## CuIn0.98Ga0.02Se2 (I-42d, chalcopyrite, optical transmission and reflectance)
Measured results
band gap: 1.01 eV

## CuIn0.6Ga0.4S0.8Se1.2 (I-42d, optical absorption, 295 K)
Measured results
band gap: 1.42 eV

## Sn2Nb2O7 (Fd-3m, film, pyrochlore, UV-vis transmission and reflection, 300 K)
Measured results
band gap: 2.6 eV

## GaSeB0.01 (P-6m2, optical absorption, 295 K)
Measured results
band gap: 1.98 eV

## GaAs0.858Bi0.142 (F-43m, film, optical absorption edge, 300 K)
Measured results
band gap: 0.66 eV

## Cu2Zn0.53Cd0.47SnS4 (I-4, optical absorption, 295 K)
Measured results
band gap: 1.27 eV

## Ga2Se3 (Cc, optical absorption edge)
Measured results
band gap: 2.28 eV

## Cu3AsS4 (Pmn21)
Measured results
band gap: 1.24 eV

## PbI2 (R-3m, film, 2 layers, scanning tunnelling spectroscopy)
Measured results
band gap: 2.8 eV

## ZnO (P63mc, film, wurtzite, UV-vis spectrophotometry)
Measured results
band gap: 3.34 eV

## Ti0.9808Bi0.0192O2 (I41/amd, diffuse reflectance edge)
Measured results
band gap: 2.9 eV

## GaV4Se8 (R3m, rhombohedral lacunar spinel, infrared reflectivity, 30 K)
Measured results
band gap: 0.21 eV

## Cu4O3 (I41/amd, film, UV-visible transmission)
Measured results
band gap: 1.34 eV

## ZnP2 (P41212, optical spectra)
Measured results
band gap: 2.21 eV

## WSe2 (P63/mmc, few layer, 2 layers, STS dI/dV band-edge fitting)
Measured results
band gap: 1.83 eV

## Bi0.3Sb1.7Te3 (R-3m, Goldsmid-Sharp estimate from the measured Seebeck maximum)
Measured results
band gap: 0.2 eV